The band gap in TiIrSb amounts to around 2.4 eV.

Ag5SbS4 is characterized by a band gap of 1.6 eV.

Another example is Sr3AlSb3, with a band gap of 0.7 eV.

Consider Rb7Sb3Cl16, which has a band gap of around 3.27 eV.

The band gap of CoSb2 (0.17 eV) is narrower than that of AgSbS2 (1.72 eV).